Table 3. Band-gap energy of some solids
Material	E_g (eV)
CdTeO₃	3.9
Cd₃Se₃O₁₀	4.39